| Material | Gap (eV) |
|---|---|
| Ge0.914Sn0.086 | 0.59 |
| CeNiGe3 | 0 |
| Li2ZnGeSe4 | 2.5 |
| BaGeOS2 | 4.43 |
| Ag8GeS6 | 1.39 |
| EuCdGeS4 | 2.5 |
| Cs2CdGe3Se8 | 2.49 |
| magnesium germanium phosphide | 2.0 |
| Ag2PbGeS4 | 1.68 |
| Sr2MnGe2O7 | 3.5 |